| Material | E_g (eV) |
|---|---|
| CoSb₂ | 0.17 |
| Ti₃Sb | 0 |
| NiMnSb | 0 |
| GaSb | 0.7 |
| AlSb | 1.6 |
| KSb | 0.9 |
| NaSbSe₂ | 1.3 |
| SbI₃ | 2.3 |
| GaAs0.2Sb0.8 | 0.68 |
| PbBi0.4Sb1.6Te4 | 0.16 |